{"formula": "KCu4Se3 (P4/mmm): Approximate thickness along c of the Cu4Se3 double layer when all K is replaced by Cs (isostructural CsCu4Se3), down from about 5.85 A in KCu4Se3", "source": "lab-measured", "value [A]": 5.63}
{"formula": "Ce (Fm-3m): Lattice constant b of orthorhombic Cmcm (alpha-uranium type) alpha'-Ce at 7.5 GPa and room temperature", "source": "lab-measured", "value [A]": 5.8935}
{"formula": "CdO (Fm-3m, powder, 295 K): Nearest-neighbour Cd-O distance in CdO with 30% of the Cd replaced by Ca, at room temperature (2.347 A in pure CdO)", "source": "lab-measured", "value [A]": 2.357}
{"formula": "Ni (Fm-3m, polycrystal): Distance from substitutional Ru to its second-neighbour Ni shell in fcc Ni with 2 at.% Ru (uncertainty 0.02 A; the same as in pure Ni within error)", "source": "lab-measured", "value [A]": 3.51}
{"formula": "Nb3Sn (Pm-3n, polycrystal): Distance from a Ti dopant on the Nb site to its 4 Sn neighbours, in Nb3Sn with 1.31 at.% Ti and 23.1 at.% Sn (Nb-Sn in undoped Nb3Sn by the same method: 2.948 Å)", "source": "lab-measured", "value [A]": 2.93}
{"formula": "AlGaAs2 (F-43m, 80 K): Sn-As nearest-neighbour bond length (+/- 0.02 A) around dilute Sn on the group-III site in Ga0.7Al0.3As (30% Al, not 50%), cooled in the dark so that Sn is taken to be mainly in the deep DX state; 0.03 A longer than for the shallow Sn donor in GaAs", "source": "lab-measured", "value [A]": 2.6}
{"formula": "CoSi (P213, powder): Nearest-neighbour Co-Si bond length in undoped CoSi, the reference for Ge substitution on the Si site", "source": "lab-measured", "value [A]": 2.33}
{"formula": "BaTiO3 (P4mm, film): In-plane lattice constant of a (001) superlattice of 6 unit cells of BaTiO3 and 6 of SrTiO3, clamped to its SrTiO3 substrate (3.905 A); uncertainty 0.01 A", "source": "lab-measured", "value [A]": 3.91}
{"formula": "C22H14 (P-1, powder): Lattice constant c (longest axis) of pentacene at 1.99 GPa hydrostatic pressure, down from 14.615 A at ambient pressure", "source": "lab-measured", "value [A]": 14.118}
{"formula": "Al2O3 (R-3c, powder, 77 K): Mean Cr-O bond length around Cr on the Al site in Al1.93Cr0.07O3 (3.5% of Al replaced), against a mean Al-O length of 1.915 A in pure Al2O3", "source": "lab-measured", "value [A]": 1.965}
{"formula": "VO2 (P42/mnm, nanostructure, 380 K): Lattice constant a of rutile VO2 with a nominal 2% of V replaced by W, at 380 K; larger than the 4.5531 A of undoped rutile VO2 measured at 355 K in the same study", "source": "lab-measured", "value [A]": 4.5679}
{"formula": "CoSi (P213): Nearest-neighbour Co-Si bond length in CoSi with 15% of Si replaced by Ge (2.33 A in undoped CoSi)", "source": "lab-measured", "value [A]": 2.36}
{"formula": "P3N5 (Imm2, powder, 295 K): Lattice constant a (the longest axis, Imm2) of gamma-P3N5 compressed to 9.1 GPa at room temperature, down from 12.8757 A at ambient pressure", "source": "lab-measured", "value [A]": 12.604}
{"formula": "SiNi (P213, powder, 300 K): Lattice constant b of NiSi when it takes the orthorhombic Pmmn (distorted CuTi-type, four atoms per cell) structure instead of P213, at ambient pressure", "source": "lab-measured", "value [A]": 3.021}
{"formula": "In3GaTe4 (I4/mcm): change of lattice constant a per unit Ga fraction x in In1-xGaxTe (linear fit, x = 0 to 0.4)", "source": "lab-measured", "value [A]": -0.084}
{"formula": "InTe (I4/mcm, powder): Amount by which the bond from Se on a Te site to tetrahedrally coordinated In, in InTe1-xSex with x = 0.1 to 0.3, is shorter than the same Te-In bond in pure InTe (positive: the Se-In bond is shorter)", "source": "lab-measured", "value [A]": 0.22}